NaBrO₃
Band gap: 4.85 eV

CuBr
Band gap: 2.99 eV

CsPb2Cl3.57Br1.43
Band gap: 4.1 eV

LaBr₃
Band gap: 5.3 eV

PbBr₂
Band gap: 4.23 eV

CsPbBr1.8Cl1.2
Band gap: 2.53 eV